Task: give the experimental result for SrSO4 (Pnma, 100 K).
Answer: elastic constant C22 95 GPa

Task: give the experimental result for NaAl(SiO3)2 (C2/c).
Answer: elastic constant C22 253 GPa